Pd₅Te is metallic, so its band gap is 0 eV.

What is the band gap of FePd₃? It has none, as it is a metal.

What is the band gap of V₃Pb? It has none, as it is a metal.

The band gap of Pb is 0 eV, as it is metallic.

How wide is the band gap in PbTe0.55Se0.35S0.1? It's 0.32 eV.

For Pb₉As₄S₁₅, Eg = 1.6 eV.

What is the band gap of Tl₄PbSe₃? It is approximately 0.34 eV.

BaPb0.75Bi0.25O3 has a band gap of 0 eV. It is a metal.

For Cs₄PbI₆, the band gap is 3.38 eV.

Another example is CsPbBr1.2Cl1.8, with a band gap of 2.65 eV.